The band gap is 1.08 eV for tin monosulfide, 1.95 eV for RbCuTeS₃, 0.27 eV for nickel disulphide, 1.44 eV for CuBiSCl₂, 2.4 eV for CdTm₂S₄ and 0.6 eV for AgSb0.3Bi2.7S5.